Some typical values of the band gap are 0 eV for LaAl3Au, 0 eV for NdAl4Ge2Au, 0 eV for Rh7B3 and 8.3 eV for La2CaB10O19.